Ti0.96Cu0.04O2 is a wide-gap material whose energy gap is 3.06 eV. NaTePO5 is a wide-gap material whose energy gap is 3.83 eV. Another example is Ho4O4Se3, with an energy gap of 1.34 eV. Li2RuO3 is a narrow-gap material. Its energy gap is 0.11 eV.